Laboratory data

## NaCl (Fm-3m): Critical (consolute) temperature of solid-state demixing of rock-salt Na1-xLixCl, at Li fraction x = 0.65, from cooling curves; below it the solid solution separates into Na-rich and Li-rich phases
Experimental results
value: 314 degrees C

## Ag (Fm-3m, 4-layer polytype, film): Onset temperature, on heating at 2 K/min, of the irreversible, exothermic transformation of metastable hexagonal 4H silver (ABCB stacking, not simple 2H hcp) to fcc silver; a kinetic onset, not an equilibrium transition temperature
Experimental results
value: 155.6 degrees C